MgSnN₂ has a gap of 2.3 eV. The accepted value for the gap of BaGa₂SnSe₆ is around 1.95 eV. SnC₂(SN)₂ exhibits a gap of 3.37 eV. The accepted value for the gap of Cu1.95Zn1.1Sn0.96Se4 is approximately 1.01 eV.